Measured properties

When CePtAl3 (I4mm) is measured, the unit cell is a = 4.324 Å.